Sr3B6Rh8 is a metal (Eg = 0 eV).

The band gap in KBe2BO3F2 amounts to 8.43 eV.

The band gap of Co2B is 0 eV, as it is metallic.

Consider Ga4B2O9, which has a band gap of approximately 4.46 eV.

CeIr3B2 is metallic, so its band gap is 0 eV.

LaNiBN is a metallic conductor, and has no band gap.